Laboratory data

CuInSe2 (I-42d, film, chalcopyrite, 300 K) | lab-measured | highest zone-centre phonon 216 cm⁻¹
Bi0.6Sb1.4Te3 (R-3m) | lab-measured | highest zone-centre phonon 159.2 cm⁻¹